| Crystal | Bandgap (eV) |
|---|---|
| Cu1.97Zn0.98Ge0.09Si0.93Se4 | 2.04 |
| YbZnSn | 0 |
| Cu2ZnGeSe4 | 1.63 |
| ZnV2O6 | 2.09 |
| K2Zn3S4 | 3.7 |
| ZnYb2S4 | 2.5 |
| K2Zn3Se4 | 3.0 |
| CsZnPrTe3 | 2.12 |
| MgZn3Te4 | 2.4 |
| Cd0.9482Zn0.0518Te | 1.54 |